NaMo₆S₈ has a gap of 0 eV. It is a metal.

How wide is the gap in Na₂SrSnS₄? It's 3.12 eV.

Na₂ZnGe₂S₆ has a 3.25 eV gap.

$E_g$(Na₆ZnS₄) = 3.47 eV.

Na₂SrGeS₄'s gap is 3.8 eV.

The gap in Na₂MoO₄ amounts to around 4.57 eV.

Consider Na₆Cd₇S₁₀, which has a gap of 2.62 eV.

Na₈Pb₂(Ge₂S₆)₂ is a semiconductor with a gap of about 2.43 eV.

The accepted value for the gap of NaFe(WO₄)₂ is around 2.3 eV.

The gap in Na₂ZnGe₂Se₆ amounts to approximately 2.36 eV.